Band-gap energy
- YNiBC: 0 eV
- Y₄S₃(Si₂O₇): 3.6 eV
- Ir₂Y: 0 eV
- YFe₂Ge₂: 0 eV
- YHg₃: 0 eV
- Y₂Ir₂O₇: 0.4 eV
- YVSe₂O₈: 2.7 eV
- YSe: 0 eV
- YIn₃: 0 eV
- Ru₂YZn₂₀: 0 eV